- Zn0.5Mg0.5Ga2O4 (Fd-3m, optical absorption edge): band gap (measured) 4.57 eV